Table 1. Forbidden gap of some solids
Material	E_g (eV)
TlInS2	2.2
K2Zn3S4	3.7